For Ti3N4, the band gap is around 0.93 eV. Mn0.47Zn0.53SiN2's band gap is about 3.8 eV. $E_g$(BaNbO2N) = 1.7 eV. The conduction band of BaZrN2 lies about 1.97 eV above its valence band. CuNbN2 exhibits a band gap of about 1.3 eV. C5H6ClN3O2 is a semiconductor whose band gap is around 2.87 eV.